Measured properties

composition	longitudinal speed of sound (measured) [km/s]
La2.81Te4 (I-43d, 295 K)	3.58
La (P63/mmc)	2.69
Rh (Fm-3m, polycrystal)	6
Y2O3 (Ia-3, polycrystal, 99.99% dense)	6.876
FeSiO3 (Pbca, 295 K)	6.524
Mg2Si0.49Sn0.5Bi0.01 (Fm-3m, 295 K)	5.91
Fe2.98O4 (Fd-3m, 99.5% dense)	6.9
SnGa6Te10 (P3221, ceramic, 95% dense, filled beta-Mn type, SnAl6Te10 type, 298 K)	2.73
Fe (Im-3m, 298 K)	6.064